Experimental results

| composition | value [W/(m K)], measured |
|---|---|
| NaCl (Fm-3m, polycrystal, 295 K): thermal conductivity of the rock-salt phase at 28.4 GPa and room temperature, against 5 W/(m K) at ambient pressure | 50 |
| C (Fd-3m, 295 K): Approximate room-temperature thermal conductivity of carbon as graphite (P63/mmc) instead of diamond, across the layers (along c); the value itself, not a difference, against about 2200 W/(m K) that the source quotes for natural diamond | 6 |
| BN (P63/mmc, 295 K): Room-temperature thermal conductivity of zinc-blende (cubic) BN, the phase taken in place of hexagonal BN, in crystals enriched in 10B or 11B. It is the cubic phase's own value, not a difference, and a lower bound: the measured values exceed it | 1600 |
| BN (P63/mmc, 295 K): Room-temperature thermal conductivity of zinc-blende (cubic) BN, the phase taken in place of hexagonal BN, without isotope enrichment. It is the cubic phase's own value, not a difference from the hexagonal phase | 740 |
| C (Fd-3m): Thermal conductivity of carbon as graphite (P63/mmc) instead of diamond, within the layers (basal plane), at ambient pressure; the value itself, not a difference, against 2450 W/(m K) that the source quotes for diamond | 2130 |
| SiO2 (P3121, 300 K): Lattice thermal conductivity of SiO2 in the rutile structure (stishovite, P42/mnm) instead of quartz: the absolute value for pure single crystals at ambient pressure and room temperature, not a difference from quartz (about 15% uncertainty) | 80 |
| CdSe (F-43m, nanostructure, 300 K): Thermal conductivity at 300 K of a single-crystal zinc blende CdSe nanoribbon (485 x 195 nm in section, along <100>), the unchanged phase, higher than the 3.6 W/(m K) of wurtzite ribbons of similar section in the same study; boundary scattering affects both | 18.8 |
| ZrN (Fm-3m, film, 295 K): Minimum of the room-temperature cross-plane thermal conductivity against period in (001)-oriented (not (110)) ZrN/ScN multilayers, reached at a period of about 6 nm; about 2.7 times lower than the mean lattice conductivity of ZrN and ScN films | 5.25 |
| CdSe (P63mc, nanostructure, 300 K): Thermal conductivity at 300 K of CdSe in the zinc blende phase instead of wurtzite: single-crystal nanowire 52 nm in diameter, along <110>, contact resistance removed, lowered by boundary scattering (bulk wurtzite is quoted as 9 W/(m K)) | 11.9 |
| AlN (P63mc, film, along c, 300 K): Cross-plane (along [0001]) thermal conductivity at 300 K of a 50-period GaN/AlN superlattice with nominal layers of 4 nm GaN and 4 nm AlN; interfaces are interdiffused (XRD fit: 4.09 nm GaN, 2.22 nm AlN, 1.18 nm graded AlGaN) | 5.9 |